MoH2Te2O8 exhibits a band gap of around 3.39 eV.

CsH3(SeO3)2 is known to have a band gap of around 4.77 eV.

K3GeS3(OH)(H2O) is a wide-gap material with a band gap of around 3.7 eV.

C14H10 is characterized by a band gap of around 3.9 eV.

C10H8 possesses a band gap of 5.0 eV.

The band gap in EuH2 amounts to approximately 1.85 eV.